The bandgap in C₁₄H₈S₂ amounts to 3.25 eV.

Nb₂GeC is metallic, so its bandgap is 0 eV.

YC₂ is a metal, with no bandgap.

VC is a metal (E_g = 0 eV).